Reported measurements

| compound | magnetic order, measured |
|---|---|
| HfFe2 (Fd-3m) | ferromagnetic |
| EuFe2As2 (I4/mmm, of the Fe moments, with the Eu moments in an A-type pattern, at 10 K, by polarised neutron diffraction, on a single crystal, for Fe) | antiferromagnetic |
| GdSb (Fm-3m, rocksalt) | antiferromagnetic |
| CoAs3 (Im-3, from its diamagnetism) | none |
| Ce2Sb (I4/mmm, by magnetic susceptibility, on a single crystal, at low temperature) | antiferromagnetic |
| YVO3 (P21/c, monoclinic intermediate phase P21/b) | antiferromagnetic |
| TbCuGe (P63mc, hexagonal LiGaGe-type) | antiferromagnetic |
| Ga3Co (P42/mnm, down to 3 K, by ⁶⁹Ga nuclear quadrupole resonance, on a powder) | none |
| FeH11C6N2Cl4 (P21, at low temperature) | antiferromagnetic |
| Cr2S3 (R-3, at low temperature) | ferrimagnetic |
| LaTiO3 (Pnma, orthorhombic perovskite) | antiferromagnetic |
| BaCuF4 (Cmc21, in an A-type pattern with weak ferromagnetic canting) | antiferromagnetic |
| GaNMn3 (Pm-3m, powder, cubic antiperovskite, 5 K) | antiferromagnetic |
| K2MnSe2O6 (R-3m, in a non-collinear Y pattern, at 0.08 K, by neutron diffraction, on a single crystal) | antiferromagnetic |
| CaFe2As2 (Fmmm, orthorhombic, antiferromagnetic) | antiferromagnetic |
| Tm5Pd2In4 (Pbam, in an incommensurate pattern, at 1.4 K, by neutron diffraction, on a powder) | antiferromagnetic |